Values from experiment

Researchers measured NaSO2 (P2/c) and found that its unit cell is a = 6.404 Å, b = 6.559 Å, c = 6.586 Å.
When Eu2Ti2O7 (Fd-3m, powder, 303 K) is measured, the unit cell is a = 10.203 Å.